With a band gap of 5.5 eV, Ca₂Ge₇O₁₆ is an insulator.

With a band gap of approximately 2.1 eV, UO₂ is a semiconductor.

GdAlO₃ is an insulator whose band gap is approximately 7.08 eV.

It takes 4.9 eV to lift an electron across the band gap of BaZr0.999Bi0.001O3.

For Gd₃Al₅O₁₂, the band gap is approximately 5.87 eV.

For BaSi₂O₂N₂, Eg = 6.6 eV.

Eg(Sr₂InO₃CuS) = 2.29 eV.

It takes 1.59 eV to lift an electron across the band gap of C₂₄H₆₆N₆O₃Bi₃I₁₇.

The band gap in Sr₂TiO₃F₂ amounts to approximately 3.36 eV.

ZnCaOS (Eg = 3.7 eV) is a wide-gap material.